{"formula": "DyAl2Pt5 (I4/mmm, polycrystal)", "source": "measured", "unit cell": "a = 4.07 Å, c = 14.95 Å"}
{"formula": "Ge4Bi2Te7 (R3m, powder)", "source": "measured", "unit cell": "a = 4.26 Å"}
{"formula": "SmNiO3 (Pnma)", "source": "measured", "unit cell": "a = 5.42 Å, b = 7.57 Å, c = 5.34 Å, 11.0 Å³ per atom"}
{"formula": "Zr5Ge2.5Ru0.5 (P63/mcm, doped, hexagonal Mn5Si3-type)", "source": "measured", "unit cell": "a = 8.04 Å, c = 5.61 Å"}